Band gap
- Ba0.999Eu0.001ClI: 6.26 eV
- Eu(MgBi)₂: 0.3 eV
- EuZrS₃: 1.09 eV
- Eu₃Ag₂Ge₂Se₈: 2.0 eV
- EuScCuS₃: 1.63 eV
- europium(II) hydride (EuH₂): 1.85 eV
- Eu₄O₄Se₃: 1.26 eV
- EuRu₄Sb₁₂: 0 eV
- Lu₂EuSe₄: 1.7 eV
- KEuSiS₄: 1.72 eV